E_g(NaIn5S8) = 2.4 eV.

Na is a metallic conductor, and has no band gap.

NaAl(MoO4)2 has a wider band gap (4.5 eV) than NaLa(WO4)2 (4.07 eV).

Na8Mn2(Ge2Se6)2 is a semiconductor with a band gap of 1.95 eV.

Ba3NaN has a band gap of 0 eV. It is a metal.